K0.8Fe1.6Se2 has a 0.5 eV energy gap.

For K4Hf3Se14, the energy gap is approximately 2.02 eV.

Titanium(IV) selenide (TiSe2) is a narrow-gap material with an energy gap of 0.08 eV.

Ag0.5Ga0.5Ge0.5Se2 has a 1.86 eV energy gap.